Lu3Ga5O12 exhibits a bandgap of around 5.53 eV.

The bandgap of Zn0.25Mn0.75Ga2Se4 is 2.52 eV.